For USn3, the band gap is zero. With a band gap of 3.76 eV, Sn0.97Ni0.03O2 is a wide-gap material. PdSn2 is a metal ($E_g$ = 0 eV). In4SnSe4 ($E_g$ = 1.6 eV) is a semiconductor.